{"formula": "C2N2 (Pbca)", "source": "lab-measured", "melting point [K]": 245.3}
{"formula": "Ag2Se (Im-3m)", "source": "lab-measured", "melting point [K]": 1170}
{"formula": "CdAs2 (I4122)", "source": "lab-measured", "melting point [K]": 894}
{"formula": "HfCr2 (P63/mmc)", "source": "lab-measured", "melting point [K]": 2098}